compound, source, value [degrees 2-theta]
"In2O3 (R-3c, nanostructure): Position of the main powder X-ray diffraction peak of rhombohedral (corundum-type) In2O3 with a nominal 20 wt% Ce addition; it lies below the 31.02 degrees of the undoped powder, and a lower angle means a larger lattice spacing (Ce expands the lattice)", experimental, 30.95